The band gap is 0 eV for LaZn₁₁, 0 eV for LaPt₃Si, 1.9 eV for La₅Ti₂CuS₅O₇, 2.28 eV for LaS0.254Se0.746F, 0 eV for La₃Ni₄Si₄ and 5.3 eV for LaBr₃.